FeAgO2 possesses a bandgap of 1.82 eV. CuFeO2 is characterized by a bandgap of approximately 1.5 eV.